LaIn3 has a band gap of 0 eV. It is a metal.

For LaY, the band gap is zero.

K2La2Ti3O10 has a band gap of approximately 3.6 eV.

Take the band gap of LaTaO2N to be 1.9 eV.

LaF3 ($E_g$ = 9.7 eV) is an insulator.

Take the band gap of La2S3 to be about 2.8 eV.